- Hg2Te2O7 (Aea2): unit cell (measured) a = 7.441 Å, b = 23.713 Å, c = 13.522 Å, 13.56 Å³ per atom
- BaFe2Se3 (Pnma, powder, orthorhombic, double chains of edge-sharing FeSe4 tetrahedra, Pnma setting): unit cell (measured) a = 11.94 Å, b = 5.444 Å, c = 9.174 Å
- C12H8AgN5O3 (C2, 293 K): unit cell (measured) 11.46 Å³ per atom
- C10H7Br2NO3S (P-1, 293 K): unit cell (measured) 13.14 Å³ per atom
- Na2ZnInF7 (Imma, powder): unit cell (measured) a = 7.408 Å, b = 10.476 Å, c = 7.573 Å
- K3Nb2S11 (C2/c): unit cell (measured) 26.06 Å³ per atom
- BPH9C2 (P21/c): unit cell (measured) 9.72 Å³ per atom
- Li2MgTl (Fm-3m): unit cell (measured) a = 6.796 Å